Rubidium bromide (RbBr) (E_g = 7.4 eV) is an insulator. CsSnBr2Cl has a 2.1 eV energy gap. C16H24Br2Cl2CuN2 is a semiconductor. Its energy gap is 2.09 eV. The energy gap of RbPb2Br5 is 3.51 eV. The valence and conduction bands of cuprous bromide are separated by around 2.99 eV. CdSnSBr2 is a semiconductor whose energy gap is about 2.72 eV.